Laboratory data

Measurements on TmPO4 (I41/amd, to a monoclinic phase, probably of monazite type, at room temperature, by x-ray diffraction under pressure, on a single crystal with misoriented domains) yield a transition pressure of 21 GPa.
By experiment, one obtains for Si (Fd-3m, to the β-tin and Imma phases together, at room temperature, by x-ray diffraction in helium, on a small grain) a transition pressure of 13 GPa.
By experiment, one obtains for HgTe (F-43m, to the cinnabar structure) a transition pressure of 1.5 GPa.